In2FeS3.6Se0.4
Band gap: 1.33 eV

tetraindium tritelluride
Band gap: 0.48 eV

Ba2GdInSe5
Band gap: 2.24 eV

Eu3InP3
Band gap: 0.5 eV

InHg
Band gap: 0 eV

In0.8Ga1.2HgSe4
Band gap: 1.89 eV

InPd
Band gap: 0 eV

AgInGeSe4
Band gap: 1.58 eV

CsCdInTe3
Band gap: 1.78 eV

Ir6In32S21
Band gap: 1.48 eV